Experiment gives AgNbF6 (P42/mcm) a unit cell of a = 4.978 Å.